yttrium oxyfluoride
Energy gap: 7.2 eV

BiSbYO₄Cl
Energy gap: 2.35 eV

YSi₃Ni
Energy gap: 0 eV

AgYSiS₄
Energy gap: 3.18 eV

YGa₅Co
Energy gap: 0 eV

YNi₅
Energy gap: 0 eV